NbNi₂Ga
Forbidden gap: 0 eV

CuNi(CN)₄
Forbidden gap: 2.7 eV

V₃Ni
Forbidden gap: 0 eV

NiTi
Forbidden gap: 0 eV

UAl₃Ni₂
Forbidden gap: 0 eV

LiNiPO₄
Forbidden gap: 5.1 eV